Band gap
- K3Ta2S11: 2.21 eV
- SbTa3: 0 eV